KEuSiS4 is a semiconductor. Its band gap is 1.72 eV. The band gap in CsEuCl3 amounts to approximately 2.91 eV.